| Material | Eg (eV) |
|---|---|
| La3TaO7 | 4.6 |
| Ca3Mn2O7 | 1.29 |
| silver orthoperiodate (Ag5IO6) | 1.4 |
| Na2Nb4O11 | 3.6 |
| Ba2La2Zn(WO6)2 | 3.75 |
| BaSrTa2(NO2)2 | 1.95 |